Table 8. Bandgap of some solids
Material	E_g (eV)
Na2IrO3	0.42
ZrO2	5.8
ScPO4	7.2
Sr0.98Ba0.02SnO3	3.97
RbWTaO6	3.8
Ge(SeO3)2	5.27
B2OsY	0
Os	0
OsSi	0.34
OsSiZr	0